Table 4. Band gap of some solids
Material	E_g (eV)
C16H22Cl6F2N2Sn	4.24
Hg4BiS2Cl5	2.52
Y2C2Cl2	0
Cs2SnCl2.68Br3.32	3.55
Rb2SnCl6	4.42
CsCdCl3	4.75